What is the band gap of Ba3Sc2Ag2Se2O5? It is approximately 2.58 eV.

With a band gap of approximately 1.92 eV, SnS1.74Se0.26 is a semiconductor.

$E_g$(Sr3GeOSe4) = 3.52 eV.

The band gap of CsHgYSe3 is 2.54 eV.

The accepted value for the band gap of Ag2ZrF2(SeO3)2 is about 3.12 eV.

K2ZnSn2Se6 ($E_g$ = 1.71 eV) is a semiconductor.

YCuOSe is a semiconductor. Its band gap is approximately 2.58 eV.

The band gap of GeS0.39Se0.61 (1.33 eV) is narrower than that of CuGa0.75In0.25Se2 (1.46 eV).

For Tl2HgGeSe4, $E_g$ = 1.28 eV.